| Material | E_g (eV) |
|---|---|
| Cu2CeSe3 | 0.22 |
| RbCuZrSe3 | 0.95 |
| HgEuGeSe4 | 1.97 |
| Ag8SiSe6 | 0.97 |
| CuGaSSe | 2.08 |
| SnS1.7Se0.3 | 1.87 |
| FePSe3 | 1.3 |
| Na0.2K0.8AsSe2 | 2.07 |
| CsGaSe3 | 2.17 |
| barium triselenide (BaSe3) | 1.6 |